Some typical values of the band gap are 2.39 eV for CrNbO₄, 3.76 eV for SrSn(PO₄)₂, 0.12 eV for V₆O₁₃, 3.47 eV for Cu₆Ge₆O₁₈, 2.42 eV for CoTeO₄ and 1.97 eV for BaPd(IO₃)₄.